Measured properties

TaC0.94 (Fm-3m) | lab-measured | unit cell a = 4.459 Å
CsGdCdTe3 (Cmcm, 293 K) | lab-measured | unit cell a = 4.512 Å, b = 16.783 Å, c = 11.818 Å, 37.29 Å³ per atom
PdTe0.3Bi0.7 (P63/mmc) | lab-measured | unit cell a = 4.204 Å, c = 5.69 Å
CaAlPt (Pnma, 293 K) | lab-measured | unit cell a = 7.158 Å, b = 4.285 Å, c = 7.754 Å, 19.82 Å³ per atom